Experimental results

As measured, InSb (F-43m, elastic) is found to have a Debye temperature of 205 K.

As measured, CuI (F-43m, polycrystal, calorimetric) is found to have a Debye temperature of 168 K.

U3Si2 (P4/mbm, ceramic, tetragonal U3Si2, calorimetric) was studied experimentally, and its Debye temperature equals 197 K.

TaC (Fm-3m, powder, rock salt, calorimetric) was studied experimentally, and its Debye temperature equals 590 K.